BaCoSO (Cmcm, orthorhombic, BaZnSO type, 300 K) | experimental | unit cell b = 12.75 Å
C10Mn2O10 (C2/c, 74 K) | experimental | unit cell c = 14.09 Å